The valence and conduction bands of CuIr2S4 are separated by 0.15 eV. What is the band gap of TlBiS2? It is 0.4 eV. The band gap of Na2SrGeS4 is approximately 3.8 eV. HgSO4 possesses a band gap of 4.13 eV. LaS0.513Se0.487F possesses a band gap of 2.35 eV. With a band gap of 2.72 eV, Cs2HgSn3S8 is a semiconductor. The valence and conduction bands of La0.92Bi1.08S3 are separated by 0.98 eV. For SrEr2S4, Eg = 3.54 eV. For Ag2S (monoclinic), Eg = 1.0 eV. For ZrSSe, Eg = 1.46 eV.